Forbidden gap
- CeSbSe₂O: 0.6 eV
- Ce₃Sb₄Au₃: 0.07 eV
- cerium(III) oxide (Ce₂O₃): 2.4 eV
- CeCo₃B₂: 0 eV
- CeCd₃P₃: 0.75 eV
- CeBRh₃: 0 eV
- cerium diantimonide: 0 eV
- Ce₄Sb₃: 0 eV
- CeNi₅: 0 eV
- CePdAl₃: 0 eV